RhZr₂ has a band gap of 0 eV. It is a metal. Rhodium diphosphide possesses a band gap of about 1.0 eV. The conduction band of RhAsSb lies 0.4 eV above its valence band. Rh₂Te is metallic, so its band gap is 0 eV. Ca₃Ge₁₃Rh₄ is a metallic conductor, and has no band gap. NbRh has a band gap of 0 eV. It is a metal.